| Crystal | Eg (eV) |
|---|---|
| NiMn | 0 |
| UMn2 | 0 |
| PrMnO3 | 1.0 |
| Sm2Mn3Sb4S12 | 1.5 |